CsInTe₂ is known to have a band gap of around 2.16 eV.

How wide is the band gap in Cs₂TeBr₄I₂? It's around 1.73 eV.